Table 4. Bandgap of some solids
Material	$E_g$ (eV)
Y4GaSbS9	2.06
Na3PS4	4.05